Tl2Sn2S5 possesses a band gap of around 1.17 eV.

Tl2Hg3S4 is known to have a band gap of approximately 2.05 eV.